Measured properties

Q: What melting point has been measured for InHg (R-3m)?
A: 254 K.

Q: What melting point has been measured for Hf (Im-3m)?
A: 2495 K.

Q: What melting point has been measured for Th3Al2 (P4/mbm)?
A: 1574 K.

Task: give the experimental result for Ga (Cmce).
Answer: melting point 303 K

Q: What melting point has been measured for Ga2O3 (C2/m)?
A: 2080 K.

Task: give the experimental result for PuSe (Fm-3m).
Answer: melting point 2348 K

Q: What melting point has been measured for C4H10 (P21/c)?
A: 135 K.

Task: give the experimental result for C13H12N2O2 (C2/m).
Answer: melting point 474 K